Band gap
- Zn2Te3O8: 3.75 eV
- SbNbO4: 3.1 eV
- cadmium osmate: 0.08 eV
- molybdic anhydride: 3.0 eV
- holmia: 5.3 eV
- strontium bismuth niobate (SrBi2Nb2O9): 3.43 eV